HgBr2
Gap: 3.6 eV

CsPbBr1.2Cl1.8
Gap: 2.65 eV

BiOBr0.875I0.125
Gap: 2.0 eV

NbBr5
Gap: 2.0 eV

NaBr
Gap: 7.5 eV

Cs2AgTlBr6
Gap: 0.95 eV